Another example is Cu2V2O7, with a band gap of 2.2 eV.

Another example is ThSeO, with a band gap of 1.65 eV.

The conduction band of CaFeSeO (Pnma) lies around 1.83 eV above its valence band.

Another example is Ta2O5, with a band gap of about 4.0 eV.

Going from CrFeO3 to RbTiPO5, the band gap rises from 1.67 eV to 3.35 eV.